PuPt2
Forbidden gap: 0 eV

Cs2PtBr6
Forbidden gap: 1.88 eV